K2SbF2Cl3
Energy gap: 4.01 eV

Cs2Tl2Cl6
Energy gap: 2.5 eV

potassium chlorate(V)
Energy gap: 8.0 eV

Rb4CuSb2Cl12
Energy gap: 0.9 eV